Tl₃Y is a metal (E_g = 0 eV). It takes approximately 1.68 eV to lift an electron across the forbidden gap of YNMO.